| Material | $E_g$ (eV) |
|---|---|
| Bi2Pb | 0 |
| PbTe0.5Se0.35S0.15 | 0.33 |
| Pb3Nb4O13 | 2.95 |
| ZnGa6Pb5S15 | 2.32 |
| PbSe0.5Te0.5 | 0.3 |
| Pb2BO3Br | 3.33 |